For Ce5Rh4, the band gap is zero. CeNi2Si2 is a metallic conductor, and has no band gap. What is the band gap of CeMg? It has none, as it is a metal. The conduction band of dicerium tritelluride lies around 1.2 eV above its valence band. CeRu4P12 has a 0.08 eV band gap. CeNiIn4 is metallic, so its band gap is 0 eV.